Reported measurements

TiH2 (I4/mmm): Temperature of the tetragonal (bct) to cubic (fcc) transition of TiH2 under a pressure of 8.7 GPa; pressure raises it from around room temperature at ambient pressure | experimental | value 200 degC
LiTaO3 (R3c, polycrystal): Ferroelectric Curie temperature of Mg-doped, Li-rich and Ta-deficient LiTaO3 of nominal composition Li1.04Mg0.11Ta0.95O3; higher than the roughly 660 °C quoted for undoped stoichiometric LiTaO3 | experimental | value 688 degC
La (Fm-3m, polycrystal): Transition temperature of lanthanum between the fcc phase, stable below, and the bcc phase, stable above, at ambient pressure | experimental | value 868 degC
CdCu2GeSe4 (I-42m): Temperature above which Cu/Cd-ordered tetragonal stannite Cu2CdGeSe4 gives way to the orthorhombic Pmn21 form, reported to have one site shared at random by Cu and Cd. The transition is reconstructive (zinc-blende-type to wurtzite-type), not a pure order-disorder transition on the stannite lattice | experimental | value 605 degC